Band gap
- LuNi4P2: 0 eV
- LaFe4P12: 0 eV
- P (black): 0.3 eV
- Si4P4Ru: 1.9 eV
- CaPd2P2: 0 eV
- IrP2: 1.1 eV